Table 3. Band-gap energy of some solids
Material	Eg (eV)
lanthanum dihydride (LaH2)	0
lanthanum dicarbide (LaC2)	0
lanthanum(III) phosphate	8.7
La3Ni2B2N3	0
LaS3Y	2.0
LaRh3	0
LaS1.86Se0.14	2.5
lanthanum fluoride	9.7
Rh3La7	0
LaNi4Cu	0